YV₂Al₂₀ is metallic, so its forbidden gap is 0 eV. HfAl₃ is metallic, so its forbidden gap is 0 eV. For CeCu₃Al₂, the forbidden gap is zero. For Al₂Sc, the forbidden gap is zero. Au₂Al has a forbidden gap of 0 eV. It is a metal. Al0.2Ga0.8Sb is characterized by a forbidden gap of 0.94 eV.